| Material | Energy gap (eV) |
|---|---|
| niobium diarsenide | 0 |
| AsI₃(S₈)₃ | 2.31 |
| ThAsSe | 0 |
| OsAs₂ | 0.9 |